CuRh₂S₄ is a metal (E_g = 0 eV).

Li₄P₂S₆ is a wide-gap material with a band gap of around 3.74 eV.

The conduction band of ZnPS₃ lies 3.4 eV above its valence band.

Ba₂BiInS₅ is a semiconductor whose band gap is approximately 1.55 eV.

CdGa₂S₂Se₂ and K₂Au₄CdS₄ have band gaps of 2.67 and 2.79 eV, respectively.